Reported measurements

- IrO2 (P42/mnm, powder, 295 K): Pressure at which rutile-type IrO2, compressed at room temperature in helium, begins to distort to an orthorhombic (probably CaCl2-type) structure; it is still tetragonal up to 14 GPa: value (measured) 15 GPa
- LaTe (Fm-3m): Approximate applied pressure (compression of the whole volume, not biaxial strain) at which rock-salt (B1) LaTe transforms to the CsCl (B2) structure: value (measured) 7 GPa
- MgSiN2 (Pna21, powder): Pressure at which the rhombohedral R-3m (caswellsilverite-type, octahedral Mg and Si) form of MgSiN2 was made in place of the ambient Pna21 form, with laser heating above 2000 K; a synthesis pressure, not an equilibrium phase boundary. The R-3m form persists metastably at ambient conditions: value (measured) 27 GPa
- MgTiO3 (R-3): Polyhedral bulk modulus of the TiO6 octahedron, -V dP/dV of its volume, under pressures below about 10 GPa: value (measured) 245 GPa
- Sr2IrO4 (I41/acd, powder, tetragonal layered perovskite, 300 K): first-order tetragonal to monoclinic transition; phase coexistence 40-55 GPa: value (measured) 50 GPa
- LiAlO2 (P41212): Shock pressure at which tetrahedral gamma-LiAlO2 (P41212) is observed to convert to the denser octahedral delta phase (I41/amd); a formation pressure under dynamic compression, not an equilibrium boundary: value (measured) 9 GPa
- TlBiS2 (R-3m, 295 K): Hydrostatic pressure (approximate) at which the A1g Raman frequency of rhombohedral TlBiS2 changes its slope against pressure at room temperature, with no change of structure; the A1g and Eg frequencies both rise monotonically up to about 4 GPa: value (measured) 1.8 GPa
- UAlCo (P-62m): Critical compressive uniaxial stress along c (which shortens c and stretches the (0001) plane equally in all directions; not a directly applied biaxial strain) above which paramagnetic UCoAl orders ferromagnetically in zero field, from a power-law fit of the Curie temperature against stress; compression is counted positive: value (measured) 0.026 GPa
- Li2S (Fm-3m, powder, 298 K): Approximate pressure at which antifluorite Li2S transforms reversibly to an orthorhombic phase (anticotunnite type, Pnma, by 20 GPa), on increasing pressure at 298 K: value (measured) 12 GPa
- CaO (Fm-3m, powder, 685 K): Pressure of the transition between rocksalt (B1) and CsCl-type (B2, Pm-3m) CaO at 685 K, down from 58.8 GPa at 295 K (negative dP/dT): value (measured) 53.1 GPa
- Co (Fm-3m, 298 K): Elastic constant c33 (along the hexagonal c axis) of cobalt in the hcp structure instead of fcc, at 298 K: value (measured) 358.1 GPa
- CuAgS (Cmcm, powder): Pressure at which ambient orthorhombic stromeyerite AgCuS (distorted Ni2In type) transforms on compression to the tetragonal anti-PbClF-type phase (P4/nmm): value (measured) 1.4 GPa
- MoN (P63mc, powder): Zero-pressure isothermal bulk modulus B0 = -V dP/dV of hexagonal δ-MoN (approximate), from the shrinking of the cell volume under compression in helium, in experiments reaching up to 60 GPa: value (measured) 335 GPa
- CaTe (Fm-3m): Pressure at which compressed CaTe transforms from the rock-salt (B1) to the CsCl-type (B2) structure: value (measured) 35 GPa
- NbC (Fm-3m, powder): Zero-pressure bulk modulus B0 = -V dP/dV of rock-salt NbC, from its volume compression up to 57 GPa, over which no phase transition was found (positive: volume falls as pressure rises): value (measured) 274 GPa
- ZrMo2 (Fd-3m, polycrystal, 99.3% dense): Bulk modulus B = -V dP/dV of cubic ZrMo2, the initial resistance of its volume to hydrostatic pressure (positive: the cell shrinks under pressure). Adiabatic value from sound velocities at ambient pressure, not from diffraction under applied pressure: value (measured) 200.4 GPa